The band gap is 0 eV for PtCoO2, 0 eV for copper cobalt sulfide, 2.77 eV for Sr2CoGe2S6O and 1.31 eV for ZnFe4CoO8.